| compound | unit cell, experimental |
|---|---|
| PH8C2N5O3 (P21/c, 120 K) | 9.48 Å³ per atom |
| YbCu2 (Imma) | a = 4.291 Å, b = 6.899 Å, c = 7.386 Å, 18.22 Å³ per atom |
| CaCuP (P63/mmc, powder) | a = 4.056 Å, c = 7.805 Å |
| NaInSSe (R-3m, powder) | a = 3.883 Å, c = 20.405 Å |
| Fe0.875Co0.125Ga3 (P42/mnm) | a = 6.265 Å, c = 6.545 Å |
| Ti0.15Hf0.42Zr0.36Nb0.05V0.02 (P63/mmc, HCP solid solution) | a = 3.202 Å, c = 5.132 Å |
| CrS (P63/mmc) | a = 3.448 Å, c = 5.754 Å, 14.81 Å³ per atom |
| TmBi2IO4 (P4/mmm) | a = 3.883 Å, c = 9.554 Å, 18.01 Å³ per atom |
| La3TiSb5 (P63/mcm, 295 K) | a = 9.532 Å |
| Dy4O4Se3 (Cmcm, powder, 295 K) | a = 3.832 Å |
| NiH12SO10 (P41212) | a = 6.785 Å, c = 18.288 Å, 8.77 Å³ per atom |
| PrN (Fm-3m) | a = 5.155 Å, 17.12 Å³ per atom |
| CaH8Cl2O4 (P21/c) | 11.77 Å³ per atom |
| Zr2CuSb3 (P-4m2, powder) | a = 3.94 Å |
| Pr3ReO8 (P21/c) | 13.38 Å³ per atom |
| CaH4C4O6 (C2/c, 298 K) | 9.39 Å³ per atom |
| AsCl3 (P212121, 221 K) | a = 4.296 Å |
| In3Ru (P42/mnm, powder) | a = 6.995 Å, c = 7.236 Å |
| BHBrN (Pnma, 123 K) | a = 14.123 Å, b = 13.846 Å, c = 4.065 Å, 16.56 Å³ per atom |
| CeAlSi0.7Ge0.3 (I41md) | a = 4.259 Å, c = 14.616 Å |
| C11H7O3Re (P-1, 150 K) | 11.49 Å³ per atom |
| La3Tl (Pm-3m) | a = 5.06 Å, 32.39 Å³ per atom |
| CoF3 (P321) | a = 5.06 Å, c = 6.63 Å, 12.25 Å³ per atom |
| Cr4Bi2O15 (P-1, 293 K) | 14.40 Å³ per atom |
| CaB2H13N3 (P21/c, 298 K) | 8.99 Å³ per atom |
| Li2CuO2 (Immm) | a = 2.841 Å, b = 3.632 Å, c = 9.324 Å, 9.62 Å³ per atom |
| CeCrB4 (Pbam) | a = 5.942 Å, b = 11.58 Å, c = 3.496 Å |
| Fe3Ge (Im-3m, 295 K) | a = 2.896 Å |
| LaNi0.84Bi2.04 (P4/nmm, 295 K) | a = 4.56 Å, c = 9.78 Å |
| InAgSe2 (I-42d) | a = 6.104 Å, c = 11.712 Å, 27.27 Å³ per atom |
| CsNbO3 (P21/c) | 18.67 Å³ per atom |
| ZrIn3 (I4/mmm) | a = 4.238 Å, c = 9.786 Å |